composition	value (lab-measured) [1e-3 1]
Xe (Fm-3m, 55 K): Relative free-energy difference between hcp and fcc xenon at 55 K (dimensionless; positive means hcp lies above fcc), obtained through a simple model from the stacking-fault energy measured by electron microscopy; uncertainty 2e-3	4
Xe (Fm-3m, 25 K): Relative free-energy difference between hcp and fcc xenon at 25 K (dimensionless; positive means hcp lies above fcc), obtained through a simple model from the stacking-fault energy measured by electron microscopy; uncertainty 2e-3	6